Table 4. Band gap of some solids
Material	$E_g$ (eV)
Pb14As6S23	1.38
BAs	1.82
AgAs2La	0
As3W2	0
CuPbAsS3	1.33
K3Sm(AsS4)2	2.2
IrSi3As3	1.2
As0.41P0.59	0.19
K7TaAs4	1.8
LaRu2As2	0